Cu2GeS2.4Se0.6
Band-gap energy: 1.57 eV

Pb7Bi4Se13
Band-gap energy: 0.29 eV